According to lab measurements, Fe(BW)2 (P4/mbm) has a unit cell of a = 5.69 Å, c = 3.162 Å. In the laboratory, DyHg2 (P6/mmm) shows a unit cell of a = 4.817 Å, c = 3.474 Å, 23.27 Å³ per atom. In the laboratory, K2Si2O5 (Cc, 150 K) shows a unit cell of 15.15 Å³ per atom. According to lab measurements, CuB2P2H6O12 (Pbca, 193 K) has a unit cell of a = 7.827 Å, b = 13.487 Å, c = 8.331 Å, 9.56 Å³ per atom. According to lab measurements, DyCrO3 (Pnma, ceramic, orthorhombic perovskite, Pbnm setting, 300 K) has a unit cell of a = 5.28 Å, b = 5.532 Å, c = 7.573 Å. In the laboratory, CsPbBr0.9Cl2.1 (Pnma) shows a unit cell of a = 8.014 Å, b = 11.405 Å, c = 8.013 Å. According to lab measurements, Sr2Ge (Pnma) has a unit cell of a = 8.153 Å, b = 5.166 Å, c = 9.593 Å, 33.67 Å³ per atom. According to lab measurements, NaZr2FeF11 (C2/m, 293 K) has a unit cell of 14.17 Å³ per atom. In the laboratory, NaCo2As3O10 (P-1, 298 K) shows a unit cell of 12.44 Å³ per atom. In the laboratory, Eu3Sb4S9 (Pnma) shows a unit cell of a = 16.495 Å, b = 4.031 Å, c = 23.843 Å, 24.77 Å³ per atom. In the laboratory, BaGaGeH (P3m1) shows a unit cell of a = 4.334 Å, c = 5.189 Å. According to lab measurements, CeB2Rh2C (I4/mmm) has a unit cell of a = 3.843 Å, c = 10.176 Å, 12.52 Å³ per atom. According to lab measurements, VAsH9C3NO5F (C2/c, 293 K) has a unit cell of 9.19 Å³ per atom. In the laboratory, Eu3F4S2 (I4/mmm) shows a unit cell of a = 4.003 Å. In the laboratory, CuC2O2N4H (P212121, 296 K) shows a unit cell of a = 4.849 Å, b = 9.475 Å, c = 10.518 Å, 12.08 Å³ per atom. In the laboratory, Li2Eu1.45Ta3O10 (I4/mmm, 293 K) shows a unit cell of a = 3.943 Å, c = 26.094 Å. According to lab measurements, Ti3O5 (C2/m, powder, beta, monoclinic) has a unit cell of a = 9.753 Å, b = 3.8 Å, c = 9.444 Å. According to lab measurements, Zn0.97Cr0.03S (P63mc, nanostructure) has a unit cell of c = 6.233 Å. In the laboratory, C6H10NO3 (P-1, 120 K) shows a unit cell of 8.61 Å³ per atom. In the laboratory, Ag2Mo2O7 (P-1, 150 K) shows a unit cell of a = 6.091 Å, b = 7.459 Å, c = 7.667 Å. In the laboratory, LaCrSb3 (Pbcm, orthorhombic layered LaCrSb3 type, 300 K) shows a unit cell of a = 13.284 Å, b = 6.213 Å, c = 6.116 Å. According to lab measurements, Tm2S3 (P21/m) has a unit cell of 22.46 Å³ per atom. According to lab measurements, BaCu4As2 (R-3m) has a unit cell of a = 4.234 Å, c = 24.475 Å, 18.09 Å³ per atom. According to lab measurements, K2Cu3Ge5O14 (P-1) has a unit cell of a = 6.186 Å, b = 7.148 Å, c = 7.849 Å. In the laboratory, Eu0.883Ba0.117O (Fm-3m) shows a unit cell of a = 5.187 Å. According to lab measurements, In0.8Ni0.2TaO3.9 (P2/c) has a unit cell of c = 5.148 Å. In the laboratory, Cd2NF (Fm-3m) shows a unit cell of a = 4.705 Å. In the laboratory, Al0.8NiCu0.2 (Pm-3m) shows a unit cell of a = 2.881 Å. According to lab measurements, Tl4V5CdClO15 (P4) has a unit cell of a = 9.15 Å, c = 5.405 Å, 17.40 Å³ per atom. According to lab measurements, Fe3.024Co0.976 (Im-3m) has a unit cell of a = 2.866 Å. According to lab measurements, EuP3C3NClO13 (Cc, 298 K) has a unit cell of 17.40 Å³ per atom. According to lab measurements, HgH4C4(NCl)2 (C2/m) has a unit cell of a = 11.897 Å, b = 7.783 Å, c = 3.84 Å.